Ag2BaGeSe4
Band gap: 1.57 eV

Ba3Sc2Cu2Se2O5
Band gap: 3.09 eV

Ba2InO3F
Band gap: 4.28 eV

Ba3GeTeS4
Band gap: 2.5 eV

Ba3S(GeOS3)
Band gap: 3.63 eV

BaRh2P2
Band gap: 0 eV